Band gap
- Fe₂SiSe₄: 0.66 eV
- YSi₃Ni: 0 eV
- Tl₄SiS₄: 2.2 eV
- Ag₂BaSiSe₄: 1.83 eV
- SiP: 1.71 eV
- SiP₂: 2.0 eV
- Si: 1.12 eV
- Al₂(FeSi)₃: 0.18 eV
- OsSi₂: 1.4 eV
- Ba₃SiO: 0.62 eV